IrOsY is a metal, with no energy gap.

E_g(Pr3IrO7) = 0.5 eV.

The valence and conduction bands of Ir3Si5 are separated by around 1.2 eV.

ThIr is a metal, with no energy gap.

TiIrSb (E_g = 2.4 eV) is a semiconductor.

In3Ir has an energy gap of 0 eV. It is a metal.